The conduction band of K2ZnSn2Se6 lies 1.71 eV above its valence band.

Take the energy gap of tin(II) telluride to be approximately 0.18 eV.

Ag2BaSnS4 is a semiconductor with an energy gap of 1.88 eV.

E_g(Si0.068Ge0.916Sn0.016) = 0.71 eV.

The conduction band of SnSe0.8Te0.2 lies 0.6 eV above its valence band.

It takes around 2.47 eV to lift an electron across the energy gap of CsInSn2S6.